The band gap is 0.5 eV for LaBiSSeO, 2.35 eV for LaFS0.51Se0.49, 1.8 eV for EuSe and 2.2 eV for Al0.66In1.34Se3.